| Material | Bandgap (eV) |
|---|---|
| LaPt | 0 |
| LaIrSi | 0 |
| LaErS3 | 1.6 |
| LaZn | 0 |